The conduction band of K2Ce(PO4)2 lies about 2.46 eV above its valence band.

CeAuSb2 is a metal (E_g = 0 eV).

What is the bandgap of CeSn3? It has none, as it is a metal.

CeAl2 is metallic, so its bandgap is 0 eV.

For CeMo2Si2C, the bandgap is zero.

E_g(Ce3Pt3Sb4) = 0.08 eV.

Ce5Rh4 has a bandgap of 0 eV. It is a metal.

What is the bandgap of CeTiGe? It has none, as it is a metal.

CeBe13 is a metal, with no bandgap.

CePd2Ga is a metal, with no bandgap.